The energy gap is 1.44 eV for CuBiSCl₂, 0 eV for YbCuAl, 3.0 eV for Cu0.11Li0.89GaO2 and 1.55 eV for Cu₂PbGeS₄.